Experiment gives MoS2 (P63/mmc, by atomic force microscopy, on exfoliated single crystals) an exfoliation of 30 meV/Å².